Lanthanum monosilicide has an energy gap of 0 eV. It is a metal. SiBiTe3 exhibits an energy gap of 0.25 eV. What is the energy gap of silicon diselenide? It is 2.4 eV. Hafnium disilicide (HfSi2) is a metal (Eg = 0 eV). Lutetium pyrosilicate (Lu2Si2O7) is known to have an energy gap of about 7.15 eV. The energy gap of manganese silicon nitride (MnSiN2) is approximately 3.5 eV. It takes 1.12 eV to lift an electron across the energy gap of silicon (Si). What is the energy gap of Al4SiC4? It is about 2.5 eV. CaIrSi3 has no energy gap: it is a metal. Eg(Ru2Si3 (orthorhombic)) = 1.08 eV.